The valence and conduction bands of zirconium titanate (ZrTiO4) are separated by approximately 3.65 eV. The band gap in ZrSnS3 amounts to 1.16 eV. The band gap of Zr5Si3 is 0 eV, as it is metallic. What is the band gap of BaZr0.9999Bi0.0001O3? It is approximately 4.9 eV. The band gap of NaZrCuSe3 is about 1.0 eV. The band gap in ZrGeTe4 amounts to 0.5 eV.